Another example is LiCu3TiS4, with a band gap of 2.23 eV. The band gap in Li0.6Ag0.4GaS2 amounts to 3.4 eV. The band gap of CoTa3S6 is 0 eV, as it is metallic. Tl3AsS4 is a semiconductor. Its band gap is 1.8 eV.